| Material | Band gap (eV) |
|---|---|
| Cu2ZnSn0.3Ge0.7S4 | 1.98 |
| NpSn3 | 0 |
| Cu2.05Mn0.98Sn0.99Se4 | 1.21 |
| SnS1.4Se0.6 | 1.65 |